| Compound | E_g (eV) |
|---|---|
| Rb₂CuCl₂Br₂ | 1.88 |
| SbSeBr | 1.84 |
| Ti₂InC | 0 |
| C (diamond) | 5.47 |
| Cr₂₃C₆ | 0 |
| CoC₂(SN)₂ | 3.2 |